The conduction band of LaPdBi lies 0.05 eV above its valence band.

P2Pd3S8 exhibits a gap of 2.12 eV.